Band gap
- PrO2: 2.0 eV
- PrLuSe3: 1.56 eV
- Pr2O3: 3.8 eV
- Pr4Se3O4: 1.87 eV